| Compound | Energy gap (eV) |
|---|---|
| GeP | 0.9 |
| BaGe₇P₁₂ | 1.6 |
| Mg2Ge0.2Si0.8 | 0.79 |
| Ag₂PbGeS₄ | 1.68 |
| Mg₂GeSe₄ | 2.02 |
| Tl₂CdGeSe₄ | 1.71 |
| UGe₂ | 0 |
| V₂GeC | 0 |
| Ge(BiTe₂)₂ | 0.2 |
| LaPt₂Ge₂ | 0 |